K2Cd(SeO3)2 has a 4.77 eV band gap.

Take the band gap of Er2Ti2S2O5 to be 1.94 eV.

Ag2BiO3 is a semiconductor with a band gap of 1.25 eV.

The band gap of Y2Ir2O7 (0.4 eV) is narrower than that of Y2Mo4O15 (3.5 eV).

The valence and conduction bands of LiNb0.25Ta0.75O3 are separated by 4.18 eV.